| compound | isomer shift [mm/s], experimental |
|---|---|
| TiFeO3 (R-3, against α-iron, at room temperature, by Mössbauer spectroscopy, on a powder, for Fe) | 1.058 |
| Fe2O3 (R-3c, against α-iron, at room temperature, by Mössbauer spectroscopy, on natural hematite, for Fe) | 0.37 |
| EuCo2P2 (I4/mmm, against EuF₃, at 300 K, by Mössbauer spectroscopy, on a polycrystal, for Eu) | -10.5 |
| SnO2 (P42/mnm, against BaSnO₃, at room temperature, by Mössbauer spectroscopy, on a bulk sample, for Sn) | 0.01 |
| FeCuO2 (R-3m, against α-iron, at room temperature, by Mössbauer spectroscopy, on a polycrystal, for Fe) | 0.37 |